Table 1. Energy gap of some solids
Material	E_g (eV)
Cu2BaSnSe4	1.72
BaCu13	0